compound & method & refractive index \\
\hline
KAlS2O8 (P321, powder, at 589 nm, along c) & experiment & 1.533 \\
BaCO3 (Pnma, powder, at 589 nm, middle principal value) & experiment & 1.679 \\
Sr0.477Ca0.523SiO3 (C2/c, at 656 nm, least principal value) & experiment & 1.6015 \\
CO2 (Pa-3, film, at 589 nm) & experiment & 1.43 \\
NH4CoCl3 (P63/mmc, at 589 nm, along c) & experiment & 1.765 \\
BaSO4 (Pnma, at 589 nm, greatest principal value) & experiment & 1.648 \\
Sr3Al2O6 (Pa-3, powder, at 589 nm) & experiment & 1.728 \\
BaCl2 (Pnma, powder, at 589 nm, middle principal value) & experiment & 1.736 \\
Al2O3 (R-3c, at 1014 nm, along c, 293 K) & experiment & 1.7479 \\
AgGaSe2 (I-42d, at 1045 nm, along c) & experiment & 2.6838 \\
BaCO3 (Pnma, at 589 nm, middle principal value) & experiment & 1.676 \\
SiO2 (P3121, at 1945.7 nm, in the basal plane, 293 K) & experiment & 1.5218 \\
Na2MgAlF7 (Imma, at 589 nm, middle principal value) & experiment & 1.348 \\
SrCl2H12O6 (P321, powder, at 589 nm, along c) & experiment & 1.487 \\
Ca1.98Na0.02Mg0.01Al0.01Si1.00O4 (Pnma, at 589 nm, least principal value) & experiment & 1.642 \\
Al0.36Ga1.64O3 (R-3c, in the basal plane) & experiment & 1.92 \\